How wide is the bandgap in cesium nickel chloride (CsNiCl3)? It's 3.51 eV. Ce3Cl(SiS4)2 exhibits a bandgap of approximately 2.77 eV. Cs2SnI2Cl2 is characterized by a bandgap of around 2.62 eV. What is the bandgap of Cs2FeAgCl6? It is approximately 1.55 eV. Sodium chloride has a bandgap of 8.7 eV. The conduction band of Cu(OH)Cl lies 2.4 eV above its valence band. CuTeCl exhibits a bandgap of approximately 1.4 eV. The conduction band of Hg3AsS4Cl lies 2.41 eV above its valence band. The bandgap of chromic chloride is around 3.0 eV. With a bandgap of 2.54 eV, Bi12O15Cl6 is a semiconductor.